$E_g$(rubidium antimonide (Rb3Sb)) = 1.0 eV. Bi0.6Sb1.4Te3 has a 0.18 eV gap. The gap of RbV3Sb5 is 0 eV, as it is metallic. PtSb is metallic, so its gap is 0 eV. CeAuSb2 is a metal, with no gap. Cs3Sb0.96Bi1.04Cl9 is a semiconductor. Its gap is approximately 2.83 eV.